Gap
- PbGa2GeS6: 2.37 eV
- CsGeB3O7: 5.76 eV
- SrGe3: 0 eV
- LaCoGe3: 0 eV